Band-gap energy
- Gd2Sn2O7: 4.9 eV
- SnMo6Se8: 0 eV
- CsSnCl0.3Br2.7: 1.87 eV
- Cu2MgSn3S8: 1.65 eV